The band-gap energy is 0 eV for Fe₂Ge₂La, 0 eV for LaGe₂, 0.7 eV for Si0.046Ge0.945Sn0.009, 0 eV for Ge₂Zr, 1.6 eV for CsGeI₃ and 2.52 eV for Cd₄GeS₆.